What is the bandgap of TiTe2? It has none, as it is a metal. Sr0.95Ti0.95Cu0.05O3 is a wide-gap material with a bandgap of 3.27 eV. The valence and conduction bands of BaTiSe3 are separated by 0.2 eV. Gd2TiZnO6 possesses a bandgap of approximately 3.8 eV. The bandgap in Y2Ti2O5S2 amounts to approximately 1.9 eV. The accepted value for the bandgap of TiSe2 is 0.08 eV.